BaBiClO₂ is a wide-gap material whose band gap is 3.71 eV.

K₃Ta₃B₂O₁₂ ($E_g$ = 4.0 eV) is a wide-gap material.

How wide is the band gap in Sr₂ScO₃F? It's about 5.38 eV.

Take the band gap of Co₂O₃ to be around 1.8 eV.

The conduction band of Sr3.00N0.97O0.050Bi1.060 lies 0.89 eV above its valence band.

CsLi0.2W1.8O6 is a wide-gap material whose band gap is around 3.5 eV.

With a band gap of around 1.17 eV, Cu₃O₄V is a semiconductor.

YTaO₄ is an insulator. Its band gap is around 5.1 eV.

The accepted value for the band gap of Li₂SnTeO₆ is about 4.0 eV.

Another example is C₄H₁₀N₂O₄, with a band gap of about 5.1 eV.